Ca₃Fe₂Cl₂O₅ is a semiconductor whose band gap is 2.08 eV. Cu(OH)Cl has a 2.4 eV band gap. For RbMoO₃(IO₃), $E_g$ = 3.1 eV. Ca₂InSbO₆ possesses a band gap of 4.5 eV. Take the band gap of NiCr₂O₄ to be 1.8 eV. SiO₂ has a band gap of around 9.0 eV. $E_g$(Gd₂Sn₂O₇) = 4.9 eV. With a band gap of 3.1 eV, KVO₃ is a wide-gap material. Na₂Te₃Mo₃O₁₆'s band gap is 2.95 eV. $E_g$(Ca₂CdTeO₆) = 3.9 eV.